| Compound | Band gap (eV) |
|---|---|
| CeCo12B6 | 0 |
| CoHf2 | 0 |
| cobalt(II) chromite | 2.5 |
| PuCoGa5 | 0 |
| Co4La3Sn13 | 0 |
| Li2Co(WO4)2 | 2.96 |